{"formula": "MgF2 (P42/mnm, rutile, 300 K)", "source": "experimental", "highest zone-centre phonon [cm⁻¹]": 511.2}
{"formula": "SiS2 (Ibam, bulk chain structure of edge-sharing tetrahedra)", "source": "experimental", "highest zone-centre phonon [cm⁻¹]": 630}
{"formula": "C6H6 (Pbca, film, 130 K)", "source": "experimental", "highest zone-centre phonon [cm⁻¹]": 3068}
{"formula": "In2S3 (I41/amd, film, beta, tetragonal)", "source": "experimental", "highest zone-centre phonon [cm⁻¹]": 365}
{"formula": "SiNi (Pnma, film)", "source": "experimental", "highest zone-centre phonon [cm⁻¹]": 398}
{"formula": "Sr2Fe0.47Ni0.50Te0.94O6 (C2/m, 295 K)", "source": "experimental", "highest zone-centre phonon [cm⁻¹]": 755}
{"formula": "Cd0.17Zn0.83Se (F-43m)", "source": "experimental", "highest zone-centre phonon [cm⁻¹]": 220}
{"formula": "AuSbTe (C2/c)", "source": "experimental", "highest zone-centre phonon [cm⁻¹]": 159}
{"formula": "CClN (Pmmn, polycrystal, 78 K)", "source": "experimental", "highest zone-centre phonon [cm⁻¹]": 2210}
{"formula": "ZrB12 (Fm-3m)", "source": "experimental", "highest zone-centre phonon [cm⁻¹]": 1090}
{"formula": "RbCl (Fm-3m, film)", "source": "experimental", "highest zone-centre phonon [cm⁻¹]": 118}
{"formula": "Nb2Cu3O8 (P-1, powder, 295 K)", "source": "experimental", "highest zone-centre phonon [cm⁻¹]": 886}